Lutetium manganite (LuMnO₃) is characterized by a band gap of 1.1 eV.

The band gap of Lu₃NbO₇ is 3.8 eV.

LuRh₄B₄ is metallic, so its band gap is 0 eV.

The band gap of Lu0.5Ho0.5VO4 is around 3.68 eV.

AgLu is a metal, with no band gap.

With a band gap of around 6.4 eV, LiSi₂N₃ is an insulator.

Consider LiLu(MoO₄)₂, which has a band gap of 3.58 eV.

How wide is the band gap in lithium gallium nitride? It's around 4.15 eV.

The accepted value for the band gap of Li₂Cd₃(SeO₃)₄ is around 4.88 eV.

For lithium triborate, E_g = 7.78 eV.